Table 3. Forbidden gap of some solids
Material	$E_g$ (eV)
NaZrCuS3	1.4
SrCuSF	3.1